$E_g$(LiTa3(Bi2O7)2) = 3.5 eV. Take the bandgap of Li2SnTeO6 to be 4.0 eV. For Li2In2GeSe6, the bandgap is approximately 2.3 eV. The valence and conduction bands of Li2B4O7 are separated by approximately 10.1 eV.